Values from experiment

As measured, NH4VO3 (Pbcm, powder, at 589 nm, greatest principal value) is found to have a refractive index of 1.9.